For PdCoO2, the bandgap is zero.

For cobalt monoarsenide, the bandgap is zero.

Co2Nb has a bandgap of 0 eV. It is a metal.

La2CoIrO6 is characterized by a bandgap of 0.26 eV.